The valence and conduction bands of Ir₃Si₅ are separated by around 1.2 eV. Ir is a metallic conductor, and has no gap. The gap of Sn₄Ir is 0 eV, as it is metallic. Mo₇Ir₃ has a gap of 0 eV. It is a metal.